Reported measurements

By experiment, one obtains for DyZnPO (R-3m) a unit cell of a = 3.891 Å. Measurements on Cr1.98Fe0.02O3 (R-3c) yield a unit cell of a = 4.96 Å, c = 13.593 Å.